Eu3Ag2Ge2Se8 has a band gap of 2.0 eV.

Consider Ag8GeTe6, which has a band gap of approximately 0.43 eV.

AgAsS2 has a 2.08 eV band gap.

What is the band gap of K2Ag2SnS4? It is about 2.66 eV.

AgAsSe2 is known to have a band gap of 0.9 eV.

CuAgZnSnS4's band gap is 1.4 eV.

Consider EuAgSeF, which has a band gap of around 2.11 eV.

Ag2Mo2O7 is known to have a band gap of approximately 2.63 eV.

Li0.6Ag0.4GaS2 exhibits a band gap of 3.4 eV.

AgGaGe2Se6 is known to have a band gap of about 2.15 eV.